Consider Rb7Sb3Cl16, which has a gap of around 3.27 eV. Ca2InSbO6 is characterized by a gap of about 4.5 eV. Mg(SbO3)2's gap is 4.05 eV. InSb2S4Cl has a gap of approximately 1.8 eV. CdSb is known to have a gap of around 0.45 eV. Ba2AlSbS5 (Eg = 2.57 eV) is a semiconductor.